The band gap of Ga0.832In0.168As0.134Sb0.866 (0.56 eV) is narrower than that of silver orthothioantimonite (1.8 eV).